Values from experiment

CePt3Si (P4mm, tetragonal, non-centrosymmetric) | measured | unit cell a = 4.072 Å, c = 5.442 Å
Nb3Sb (Pm-3n) | measured | unit cell a = 5.26 Å, 18.19 Å³ per atom